Lead dioxide is a semiconductor. Its band gap is around 1.7 eV.

It takes approximately 3.4 eV to lift an electron across the band gap of CsPb2Br5.

The band gap of Pb0.93Sn0.07Te is approximately 0.16 eV.

The band gap in CsPbBr2.1Cl0.9 amounts to about 2.47 eV.

It takes 2.39 eV to lift an electron across the band gap of TlPb2Br0.5I4.5.

Au2Pb is a metallic conductor, and has no band gap.

What is the band gap of trizinc diphosphide (Zn3P2)? It is 1.5 eV.

Potassium pentadecaphosphide (KP15) ($E_g$ = 1.8 eV) is a semiconductor.

Consider ZnPS3, which has a band gap of 3.4 eV.

What is the band gap of tricadmium diphosphide? It is about 0.55 eV.